What is the band gap of Tm2Fe3Si5? It has none, as it is a metal.

KEuSiS4 is a semiconductor. Its band gap is approximately 1.72 eV.

The band gap of SrSi6N8 is around 3.6 eV.

Mg2Ge0.2Si0.8's band gap is around 0.79 eV.

$E_g$(Si2Al4O4N4) = 5.0 eV.

Another example is iron disilicide (FeSi2), with a band gap of 0.85 eV.